Reported measurements

NdMg3 (Fm-3m, powder, cubic BiF3-type) | experimental | magnetic order antiferromagnetic